CuRh₂S₄ has no band gap: it is a metal. KCu₄S₃ has no band gap: it is a metal.